HgMg₂ has a band gap of 0 eV. It is a metal.

Going from CaMg1.42Zn0.58N2 to Mg(ScS₂)₂, the band gap rises from 2.8 eV to 3.0 eV.

For Ca₂MgSi₂O₇, the band gap is 7.0 eV.

LaMgZn₂ is a metallic conductor, and has no band gap.

Mg₂CoH₅ is known to have a band gap of around 2.0 eV.